SrSn0.8Al0.2O3 is characterized by an energy gap of approximately 4.0 eV.

The valence and conduction bands of BaZr0.5Sn0.5O3 are separated by 4.2 eV.

SnZrSe₃ ($E_g$ = 1.07 eV) is a semiconductor.

The energy gap of Ga₄SnSe₇ (2.55 eV) is narrower than that of K₂Au₂SnS₄ (2.78 eV).

V₃Sn is a metallic conductor, and has no energy gap.